Band gap
- SrCaTa2(NO2)2: 2.35 eV
- RbTaGeS5: 1.92 eV
- TaO2F: 4.1 eV
- Bi2InTaO7: 2.81 eV